USbTe
Band-gap energy: 0 eV

MgTi(NiSb)2
Band-gap energy: 0.22 eV